What is the band gap of Pd17Se15? It has none, as it is a metal.

The band gap is 1.97 eV in BaPd(IO3)4, against 0.65 eV in PdSSe.

Pd5Te has no band gap: it is a metal.